Experimental results

Experiment gives Na2C3O4N8H6 (P-1, 153 K) a unit cell of 10.77 Å³ per atom. Experiments find that YS (Fm-3m, powder) has a unit cell of a = 5.489 Å. Experiment gives LiAl (Fd-3m) a unit cell of a = 6.36 Å. Experiments find that Ba6Ni25S27 (Pm-3m) has a unit cell of a = 10.056 Å, 17.54 Å³ per atom. Experiment gives Sr(GaIr)2 (Fddd) a unit cell of a = 5.76 Å, b = 10.455 Å, c = 13.506 Å. Experiments find that BaSrMgWO6 (Fm-3m, ceramic, cubic double perovskite) has a unit cell of a = 8.017 Å. Experiment gives C3H13O3N11 (P-1, 100 K) a unit cell of 8.67 Å³ per atom. Experiment gives NH11NiC5O7S (P21, 293 K) a unit cell of 9.33 Å³ per atom. Experiment gives CdSnP2 (I-42d) a unit cell of a = 5.9 Å, c = 11.52 Å. Experiments find that C3H5N9 (P-1, 150 K) has a unit cell of 9.92 Å³ per atom. Experiment gives C4SeBr4 (P21/c) a unit cell of 23.27 Å³ per atom. Experiment gives GdRh2Si2 (I4/mmm, powder, ThCr2Si2-type tetragonal) a unit cell of a = 4.042 Å, c = 9.986 Å.